By experiment, one obtains for Sn (Fd-3m) a spin orbit splitting of 0.8 eV.
By experiment, one obtains for HgSe (F-43m) a spin orbit splitting of 0.38 eV.